The band-gap energy is 3.54 eV for Rb3Ti3P5O20, 0 eV for Re2B, 0 eV for Re and 0 eV for Al6Re.